Values from experiment

When LuPO4 (I41/amd) is measured, the elastic constant C44 is 84.6 GPa.

Researchers measured Fe0.61Ni0.39 (Fm-3m) and found that its elastic constant C44 is 96 GPa.

Researchers measured YbB12 (Fm-3m, by ultrasonic pulse echo, on a single crystal) and found that its elastic constant C44 is 177.4 GPa.

When BAs (F-43m, zinc blende, 300 K) is measured, the elastic constant C44 is 149 GPa.